Band gap
- mercury monoxide (HgO): 2.2 eV
- Cd0.2945Hg0.7055Te: 0.22 eV
- Hg3S2Cl2: 2.56 eV
- HgBi2S4: 1.41 eV